LiInSe2 possesses a band gap of 2.86 eV. With a band gap of about 1.3 eV, FePSe3 is a semiconductor. NiPSe3's band gap is 1.2 eV. E_g(SrCdGeSe4) = 1.9 eV. Cu2BaSnSe4 has a band gap of 1.72 eV. With a band gap of approximately 2.43 eV, Cu3NbS3.2Se0.8 is a semiconductor.